Values from experiment

In the laboratory, La0.75Y0.25S (Fm-3m, rock salt (NaCl type), 300 K) shows a unit cell of a = 5.769 Å.
In the laboratory, MnV4H18C4N4O12 (P21/c, 293 K) shows a unit cell of 9.98 Å³ per atom.
In the laboratory, KLaCO4 (Pcca) shows a unit cell of a = 5.679 Å, b = 12.384 Å, c = 5.679 Å, 14.27 Å³ per atom.
According to lab measurements, C10H5F4MnO2 (P-1, 293 K) has a unit cell of 12.01 Å³ per atom.